Experimental results

compound	value (measured) [fraction of V sites]
V2O3 (R-3c, powder): Approximate critical fraction of V replaced by Ti in V2O3 above which the antiferromagnetic insulating ground state gives way, discontinuously, to a metallic spin-density-wave antiferromagnet	0.05